composition, source, NMR chemical shift [ppm]
"RbBr (Fm-3m, relative to solid KBr, for Br)", lab-measured, 72
"SrO (Fm-3m, relative to liquid water, for O)", lab-measured, 390